Laboratory data

## Fe (Im-3m): Partial molar enthalpy of solution of dilute interstitial C in bcc iron, per mole of C relative to graphite, between about 727 and 848 °C (positive: dissolving carbon costs energy)
Lab-measured results
value: 25200 cal/mol

## Co (Fm-3m): Enthalpy absorbed when cobalt transforms from hcp to fcc on heating through the transition near 417 °C (positive: fcc lies above hcp), average for single crystals
Lab-measured results
value: 113 cal/mol